Bandgap
- CuGa3S5: 2.4 eV
- Sc2S3: 2.8 eV
- Ca2Sb2O2S3: 2.36 eV
- Tl7Sb2: 0 eV
- Tl3SbS3: 1.8 eV
- Ba2ScSbO6: 4.2 eV